Band-gap energy
- CsGeB3O7: 5.76 eV
- LaNi12B6: 0 eV
- LuRuB2: 0 eV
- BaAl2B2O7: 6.19 eV
- LuB12: 0 eV
- Zn2BHO4: 5.33 eV
- BC2N: 2.0 eV
- Re3B: 0 eV
- InBO3: 5.3 eV
- Zn4B6O13: 5.8 eV